Bandgap
- lithium gallium selenide: 3.57 eV
- Al0.25Ga0.25In0.5P: 2.25 eV
- (Al0.11Ga0.89)2O3: 4.88 eV
- In0.821Ga0.179As: 0.54 eV
- La₃GaS₅O: 2.3 eV
- Li0.5Ag0.5GaSe2: 2.2 eV